CaSb₂ has a band gap of 0 eV. It is a metal.

For CaGaSi, the band gap is zero.